Reported measurements

[measured] FeAgO2 (P63/mmc, powder, 14.5 K): Amplitude of the ordered Fe moment, along c, in the incommensurate collinear spin-density wave of 2H-AgFeO2 at 14.5 K (Néel temperature 18 K, so not saturated): value = 3.12 muB
[measured] RbMnBr3 (P63/mmc, powder, 0 K): Ordered moment of one Mn atom, extrapolated to 0 K, in the antiferromagnetic state (spins alternate in sign from one Mn plane to the next along c, with a near-triangular spiral in the basal plane): value = 3.6 muB
[measured] MnGaPt (P63/mmc, powder, 150 K): Ordered moment magnitude per Mn atom at 150 K in the canted state (spins tilted 24 degrees from c, in opposite directions in successive Mn planes): value = 2.7 muB
[measured] Fe3Si (Fm-3m): Ordered moment of one Fe atom on the A site (8c, four Fe and four Si nearest neighbours) in ferromagnetic D03 Fe3Si, parallel to the net magnetization: value = 1.2 muB
[measured] CrTe2 (P-3m1): Approximate saturation moment per CrTe2 formula unit in the ferromagnetic state of bulk 1T-CrTe2, with the field in the easy ab plane, extrapolated from magnetization measured up to 9 T: value = 2.1 muB
[measured] MnGaPt (P63/mmc, powder, 10 K): Ferromagnetic (c-axis) component of the ordered moment per Mn atom at 10 K in the canted spin-density-wave state, where the total local moment is modulated between 3.4 and 4.5 muB: value = 3.1 muB
[measured] FeTe (P63/mmc, powder, 5 K): Ordered moment per Fe atom in the layered PbO-type (P4/nmm) form of FeTe, not the NiAs-type form: collinear antiferromagnet Fe1.068Te at 5 K, where the tetragonal cell is slightly distorted to P21/m by the magnetic transition: value = 2.25 muB
[measured] CrPO4 (Cmcm, powder): Ordered magnetic moment per Cr3+ ion at low temperature in the incommensurate helimagnetic (antiferromagnetic spiral) state of undoped beta-CrPO4, propagation vector (0.331, 0, 0); uncertainty 0.03 muB: value = 2.32 muB
[measured] Mn3Sn (P63/mmc, powder, 300 K): Ordered moment per Mn atom in the non-collinear inverse triangular (120°) antiferromagnetic state at 300 K: value = 2.32 muB
[measured] CoPt (P4/mmm, film): Spin moment induced on each Pt atom in ferromagnetic L1_0 CoPt (positive = parallel to the Co spins), from X-ray magnetic circular dichroism; orbital part not included: value = 0.35 muB
[measured] Fe3Si (Fm-3m): Ordered moment (about, ±0.3 muB) of one Fe atom on the B site (4b, eight Fe nearest neighbours) in ferromagnetic Fe3Si, parallel to the net magnetization: value = 2.3 muB
[measured] Co (P63/mmc, film, 10 K): Orbital moment induced per Pd atom (±20%) at 10 K, magnetized along the film normal, in a close-packed Co/Pd multilayer with 4 planes of Co and 8 of Pd per period: value = 0.02 muB
[measured] La(MnGe)2 (I4/mmm, powder, 28 K): Antiferromagnetic spiral component of the Mn moment in the conical state of LaMn2Ge2 (lying in the ab plane, antiparallel between neighbours of one Mn plane), per Mn atom at 28 K: value = 2.68 muB
[measured] Ba(MnGe)2 (I4/mmm, powder, 270 K): Ordered magnetic moment per Mn atom at 270 K in the collinear G-type antiferromagnetic state of BaMn2Ge2 (neighbouring Mn spins antiparallel within each (001) plane and between adjacent planes, moments along c): value = 3.6 muB
[measured] LaCo0.99Mn0.01O3 (R-3c, doped, perovskite, 1.8 K): dopant-induced moment per Mn at 7 T (not saturated), undoped background subtracted: value = 7 muB
[measured] NiWO4 (P2/c): Ordered moment of one Ni ion in the collinear antiferromagnetic state of NiWO4, from neutron diffraction (uncertainty 0.04 muB; moments lie 19.4 degrees from the c axis in obtuse beta): value = 2.25 muB